How wide is the forbidden gap in ZnCd2Se3? It's 1.99 eV. Cs2HgSe2 (E_g = 2.9 eV) is a semiconductor.